The accepted value for the energy gap of BaCdGeSe₄ is approximately 1.77 eV.

The valence and conduction bands of BaZrN₂ are separated by about 1.97 eV.

Ba₃Y₄O₉ is an insulator with an energy gap of approximately 5.59 eV.

How wide is the energy gap in Ba₅Ta₄O₁₅? It's about 3.9 eV.